The forbidden gap of Nb4NiSi is 0 eV, as it is metallic.

$E_g$(strontium yttrium niobate (Sr2YNbO6)) = 3.9 eV.